Table 2. Band gap of some solids
Material	Eg (eV)
NaInSnS4	2.4
LuIn3	0
In3GaAs4	0.57
InPb	0